The valence and conduction bands of CuGaTe2 are separated by about 1.23 eV. AgGaO2 (β) is a semiconductor whose band gap is 2.18 eV. The band gap of Ba2YGaTe5 is 1.08 eV. For LiGa2Ir, the band gap is zero.